Table 8. Band gap of some solids
Material	$E_g$ (eV)
SrPd2Sb2	0
Sb1.97Cr0.03Te3	0.17
Rb7Sb3Cl16	3.27
Cu2Sb	0
RbHgSbSe3	1.75
KSb	0.9